Cd0.9Be0.1Te's band gap is around 1.72 eV.

Cd0.9432Zn0.0568Te exhibits a band gap of 1.55 eV.

Zn0.1Cd0.9Te0.1S0.9's band gap is approximately 2.16 eV.

Cd0.9766Zn0.0234Te exhibits a band gap of around 1.51 eV.

Zn0.97Cd0.03Se is known to have a band gap of approximately 2.66 eV.

EuCdGeS₄ is a semiconductor with a band gap of about 2.5 eV.